Measured properties

Cs3Sb1.3Bi0.7Br9 (P-3m1) by measurement -> unit cell a = 7.913 Å, c = 9.752 Å
Li2BaGe (Pmmn, 295 K) by measurement -> unit cell a = 6.766 Å, b = 4.714 Å, c = 6.304 Å
ErCu3Se2ClO8 (Pmmn, 293 K) by measurement -> unit cell a = 6.299 Å, b = 9.432 Å, c = 6.967 Å, 13.80 Å³ per atom
H6C5N6 (P2/c, 153 K) by measurement -> unit cell 9.91 Å³ per atom
TaN (P-6m2, powder) by measurement -> unit cell a = 2.934 Å, c = 2.883 Å
K3Sb5O14 (Pba2) by measurement -> unit cell a = 7.153 Å, b = 24.211 Å, c = 7.322 Å, 14.41 Å³ per atom
BaMoP2O8 (C2/m) by measurement -> unit cell 14.06 Å³ per atom
C3HO5N5 (P21/c, 150 K) by measurement -> unit cell 11.84 Å³ per atom
K5NaCe2S6O24 (C2/m, 173 K) by measurement -> unit cell 14.30 Å³ per atom
SrV2Ni2O8 (I41cd) by measurement -> unit cell a = 12.162 Å, c = 8.325 Å, 11.84 Å³ per atom
Hg3SbAsS3 (P21/c) by measurement -> unit cell 24.74 Å³ per atom
Mn3PtN (Pm-3m) by measurement -> unit cell a = 3.972 Å, 12.53 Å³ per atom
SrN2O6 (Pa-3, 173 K) by measurement -> unit cell a = 7.822 Å, 13.29 Å³ per atom
NaInSe2O6 (Pnma, 200 K) by measurement -> unit cell a = 12.83 Å, b = 5.438 Å, c = 8.171 Å, 14.25 Å³ per atom
Sr1.01Ca0.99N0.94F1.18 (Fd-3m) by measurement -> unit cell a = 10.34 Å
GdCo2B2 (I4/mmm, powder) by measurement -> unit cell a = 3.573 Å, c = 9.54 Å
Cu3NbSe4 (P-43m, powder) by measurement -> unit cell a = 5.655 Å
NdV2IO9 (Pbcm, 100 K) by measurement -> unit cell a = 6.986 Å, b = 14.422 Å, c = 7.224 Å, 14.00 Å³ per atom
Fe0.935Sb1.065O4 (P42/mnm, 293 K) by measurement -> unit cell a = 4.625 Å, c = 3.059 Å
Sr0.75Ba0.25FeO2F (Pm-3m, cubic perovskite, random Sr/Ba and O/F, 300 K) by measurement -> unit cell a = 3.981 Å
InAs0.7P0.3 (F-43m, 300 K) by measurement -> unit cell a = 6.011 Å
Ti8S3 (C2/m) by measurement -> unit cell 15.41 Å³ per atom
MnCO3 (R-3c, powder, rhodochrosite, hexagonal setting) by measurement -> unit cell c = 15.689 Å
PrRhC2 (Amm2, powder, orthorhombic Amm2) by measurement -> unit cell a = 3.688 Å, b = 4.71 Å, c = 6.612 Å
Bi2Ru2O7 (Fd-3m, powder, pyrochlore) by measurement -> unit cell a = 10.293 Å
C6H5O2N (P21/c) by measurement -> unit cell 10.20 Å³ per atom
Lu(Fe2Ge)2 (Pnnm, polycrystal, 1.5 K) by measurement -> unit cell b = 7.288 Å
Ta2Te2O9 (P21/c) by measurement -> unit cell 14.55 Å³ per atom
Sr2Mg3Cu9P7 (P-6, 296 K) by measurement -> unit cell a = 9.774 Å, c = 3.928 Å
Ca2SiH2O5 (Pbca) by measurement -> unit cell a = 9.179 Å, b = 10.666 Å, c = 9.487 Å, 11.61 Å³ per atom
C3H6O4N (P21/c, 300 K) by measurement -> unit cell 9.44 Å³ per atom
C9H11N2O2 (P-1, 120 K) by measurement -> unit cell 9.19 Å³ per atom